Values from experiment

As measured, Pb2CrO5 (C2/m, film, spectral photoconductivity) is found to have a band gap of 2.2 eV.

RbSmGeSe4 (P212121) was studied experimentally, and its band gap equals 2.2 eV.